Tl₃SbS₃ is a semiconductor. Its gap is around 1.8 eV.

Take the gap of Tl₂Hg₃S₄ to be around 2.05 eV.

For Tl₂Au₄S₃, the gap is 1.63 eV.

Tl₂Hg₃Te₄ is characterized by a gap of 0.9 eV.

Tl₃AsSe₃ exhibits a gap of 1.3 eV.

The gap of Tl₆SI₄ is around 2.04 eV.

AgTlS₂'s gap is around 1.1 eV.

What is the gap of PdTl₂? It has none, as it is a metal.

What is the gap of Tl₂Pt₃? It has none, as it is a metal.

What is the gap of La₃Tl? It has none, as it is a metal.